composition & method & value [meV/%] \\
\hline
MoSe2 (R3m, film, 1 layer): Decrease (redshift, given as a positive number) of the A-exciton energy (optical gap) of monolayer MoSe2 per 1% of in-plane biaxial tensile strain, from 0 to about +0.7%, at room temperature & experiment & 103 \\
MoSe2 (P63/mmc, monolayer, 1H monolayer, 300 K): magnitude of A exciton redshift per % biaxial tensile strain (strain estimated from thermal expansion mismatch) & experiment & 103 \\
Mo0.91W0.09Te2 (P63/mmc, monolayer, 2H, 300 K): optical gap shift per % uniaxial tensile strain, 1L & experiment & -30 \\
WSeS (R3m, nanostructure, 1 layer): Size of the shift of the photoluminescence peak (A exciton and trion) per 1% of biaxial tensile strain along each in-plane axis, in a suspended WS1.3Se0.7 alloy monolayer; from a 5 meV shift over only 0.04% strain, reported as matching the calculated fall of the gap under tension & experiment & 125 \\